Measured properties

Na2Au (I4/mcm) was studied experimentally, and its unit cell equals a = 7.417 Å, c = 5.522 Å, 25.31 Å³ per atom.